| Compound | $E_g$ (eV) |
|---|---|
| Cs2AgTlBr6 | 0.95 |
| Tl5Te3 | 0 |
| InTlSnS4 | 1.8 |
| TlSbP2Se6 | 1.68 |
| Tl2O3 | 1.4 |
| Tl4SnSe4 | 1.5 |
| CuTlTe2 | 0.9 |
| Tl4SiSe4 | 1.7 |
| LaTmS3 | 1.6 |
| Pd2SnTm | 0 |